Reported measurements

## Cs2LiYCl6 (Fm-3m)
Measured results
unit cell: a = 10.486 Å, 28.82 Å³ per atom